Hg₃AsSe₄Br
Bandgap: 2.1 eV

Hg₂Mg
Bandgap: 0 eV